NbO2 and NbCu3Se4 have forbidden gaps of 0.88 and 2.14 eV, respectively. SrNb2V2O11 is characterized by a forbidden gap of 2.01 eV. The accepted value for the forbidden gap of GaNb4Se8 is 0.12 eV.